LiNb0.25Ta0.75O3
Band gap: 4.18 eV

GaNb4S8
Band gap: 0.13 eV

Nb3Rh
Band gap: 0 eV

Nb2Be17
Band gap: 0 eV

NbAs2
Band gap: 0 eV

Ba0.5Sr0.5Nb2O6
Band gap: 3.4 eV

CuNbN2
Band gap: 1.3 eV

NbS3 (P21/m)
Band gap: 0.38 eV

BaNb2O6
Band gap: 3.77 eV

NbNi2Ga
Band gap: 0 eV